The bandgap in CsInSn2Se6 amounts to 1.78 eV.

The valence and conduction bands of RbH3(SeO3)2 are separated by around 4.84 eV.

Pd2Se is metallic, so its bandgap is 0 eV.

Another example is CdLa2O2Se2, with a bandgap of 3.3 eV.

IrSe2 is characterized by a bandgap of 1.0 eV.

GaSe ($E_g$ = 2.05 eV) is a semiconductor.

Bi2Te2Se is characterized by a bandgap of 0.3 eV.

What is the bandgap of Sb2Se1.5Te1.5? It is 0.09 eV.

With a bandgap of approximately 0.6 eV, RhSe2 is a semiconductor.

How wide is the bandgap in Pb0.97Ge0.03Se? It's around 0.25 eV.